| Material | Eg (eV) |
|---|---|
| Ba0.6Sr0.4TiO3 | 3.1 |
| SrIrO3 | 0 |
| SrTa2O6 (orthorhombic) | 4.4 |
| SrLiAl3N4 | 4.7 |
| strontium monosulfide | 4.1 |
| SrRbFe4As4 | 0 |
| SrCaTa2(NO2)2 | 2.35 |
| SrCdSnS4 | 2.05 |
| Sr2GaO3CuSe | 1.86 |
| SrFe2P2 | 0 |